What is the bandgap of CsSc(SeO₃)₂? It is 5.2 eV.

Another example is SnS0.8Se1.2, with a bandgap of 1.53 eV.